As measured, MgSO4 (Cmcm, by solid-state NMR, for S) is found to have a field gradient asymmetry of 0.91.